BaBrI has a band gap of about 5.58 eV. What is the band gap of Bi4ClI3O4? It is around 1.81 eV.